Table 4. Band gap of some solids
Material	E_g (eV)
Cs4CuSb2Cl12	1.0
K3Sb (α)	1.1
Sb2Os	0.2
Cu3SbSe3	0.95
Ga0.2In0.8Sb	0.23
U3Ni3Sb4	0.27